Ni0.5Zn0.5Fe2O4
Band gap: 2.02 eV

YNiBC
Band gap: 0 eV

Sr4Sc2O6Ni2P2
Band gap: 0 eV

TmNiSb
Band gap: 0.26 eV

NiNb2O6
Band gap: 2.2 eV

Ni3Al
Band gap: 0 eV